Laboratory data

- VPH11C2N2O3F3 (P212121, 293 K): unit cell (measured) a = 6.44 Å, b = 9.518 Å, c = 12.809 Å, 8.53 Å³ per atom
- FeAsO4 (P21/c, powder): unit cell (measured) a = 5.012 Å
- Ce23Ni7Mg4 (P63mc): unit cell (measured) a = 9.974 Å, c = 22.521 Å
- Na4BeAlSi4ClO12 (I-4, 293 K): unit cell (measured) a = 8.64 Å, c = 8.873 Å, 14.40 Å³ per atom
- Ti2GaC (P63/mmc): unit cell (measured) a = 3.063 Å, c = 13.312 Å
- Na0.2K0.8AsSe2 (Cc, 293 K): unit cell (measured) a = 7.74 Å, b = 10.31 Å, c = 12.49 Å
- LuIr2 (Fd-3m): unit cell (measured) a = 7.453 Å, 17.25 Å³ per atom
- ThNi5 (P6/mmm): unit cell (measured) a = 4.929 Å, c = 3.999 Å, 14.02 Å³ per atom
- LaB2C2 (P4/mbm, polycrystal): unit cell (measured) c = 3.975 Å
- KFe1.9Co0.1As2 (I4/mmm): unit cell (measured) c = 13.862 Å
- YbSF (P4/nmm, powder, 293 K): unit cell (measured) a = 3.711 Å, c = 6.809 Å
- TbSi2Ir2 (I4/mmm): unit cell (measured) a = 4.04 Å, c = 9.94 Å, 16.22 Å³ per atom